Measured properties

C14H16B2FeO4 (C2/m, 150 K) | measured | unit cell 9.13 Å³ per atom
Er3Co29Si4B10 (P4/nmm) | measured | unit cell a = 11.175 Å, c = 7.851 Å, 10.66 Å³ per atom
Al2HgS4 (I-4) | measured | unit cell a = 5.488 Å, c = 10.26 Å, 22.07 Å³ per atom
Na5SnSb3 (P21/c) | measured | unit cell 29.31 Å³ per atom
BiSI (Pnma, film) | measured | unit cell a = 8.45 Å, b = 4.17 Å, c = 10.11 Å
Cu2GeSe3 (Imm2, polycrystal) | measured | unit cell a = 3.953 Å, b = 11.865 Å
HCO2 (P21/c, 264 K) | measured | unit cell 9.77 Å³ per atom
H3C2Cl3 (Pnma, 220 K) | measured | unit cell a = 11.552 Å, b = 8.007 Å, c = 5.873 Å, 16.98 Å³ per atom
H4C2NO (Pnma, 296 K) | measured | unit cell a = 9.778 Å, b = 10.879 Å, c = 5.706 Å, 9.48 Å³ per atom
C6H5O2N2Br (Pna21, 296 K) | measured | unit cell a = 11.098 Å, b = 16.763 Å, c = 3.954 Å, 11.49 Å³ per atom
CdAu3 (P4/mmm) | measured | unit cell a = 4.111 Å, c = 4.133 Å, 17.46 Å³ per atom
Zn11Co2 (I-43m, 293 K) | measured | unit cell a = 8.965 Å
MgH2O2 (P-3m1) | measured | unit cell a = 3.142 Å, c = 4.766 Å, 8.15 Å³ per atom
C2H6Cd (P42/mnm, 240 K) | measured | unit cell a = 7.195 Å, c = 4.118 Å
ThCrB4 (Pbam) | measured | unit cell a = 6.057 Å, b = 11.712 Å, c = 3.64 Å, 10.76 Å³ per atom
SbTeI (C2/m, monoclinic) | measured | unit cell a = 13.698 Å, b = 4.229 Å, c = 9.191 Å